Values from experiment

- BaAlF5 (P21/c): unit cell (measured) 13.59 Å³ per atom